Consider Hf3Fe(CuS4)2, which has a bandgap of 0.22 eV.

Lithium indium sulfide is a wide-gap material. Its bandgap is about 3.57 eV.

Na6Pb3(PS4)4 possesses a bandgap of around 2.7 eV.

The bandgap in TlBiP2S6 amounts to 1.81 eV.

Ga4SnS7 exhibits a bandgap of around 3.1 eV.

The conduction band of Na2In2SiS6 lies 3.27 eV above its valence band.